Task: give the experimental result for SrSe (Fm-3m, optical spectra).
Answer: band gap 3.81 eV

Q: What band gap has been measured for In2HgSe4 (I-4, experimental column of Table 2)?
A: 1.58 eV.

Q: What band gap has been measured for Cu0.88Ga0.815Ge0.17S2 (I-42d, diffuse reflectance, 295 K)?
A: 2.15 eV.

Task: give the experimental result for NaInO2 (R-3m, powder, diffuse reflectance).
Answer: band gap 3.85 eV

Task: give the experimental result for MgO (Fm-3m, rock salt).
Answer: band gap 7.83 eV

Task: give the experimental result for RbCdCO3F (P-6c2, optical absorption edge).
Answer: band gap 5.35 eV

Task: give the experimental result for MoS1.9Te0.1 (P63/mmc, film, spectroscopic ellipsometry).
Answer: band gap 1.3 eV

Q: What band gap has been measured for RbYS2 (R-3m, band edge in photoluminescence excitation)?
A: 4.04 eV.

Task: give the experimental result for Ge0.8Si0.2 (Fd-3m, diamond, random alloy, 300 K).
Answer: band gap 0.85 eV

Q: What band gap has been measured for BiSeI (Pnma, film, band-edge photoluminescence peak at room temperature)?
A: 1.39 eV.

Task: give the experimental result for InCuS2 (I-42d, film, optical band gap).
Answer: band gap 1.47 eV

Q: What band gap has been measured for LaAlO3 (R-3c, optical measurement)?
A: 5.6 eV.